Reported measurements

composition	elastic constant C11 (experimental) [GPa]
MoNbV (Im-3m)	342.3
Nd (P63/mmc, 295 K)	54.8
MgO (Fm-3m, rock salt, 300 K)	299
Cu (Fm-3m, 295 K)	169.1
TiSi2 (Fddd)	320.4
NdGaO3 (Pnma, 77 K)	313.5
Be2SiO4 (R-3)	341.9
Si(NiO2)2 (Fd-3m, 293 K)	366